Table 7. Bandgap of some solids
Material	$E_g$ (eV)
Ba2InSbSe5	1.92
Ba0.999Eu0.001ClI	6.26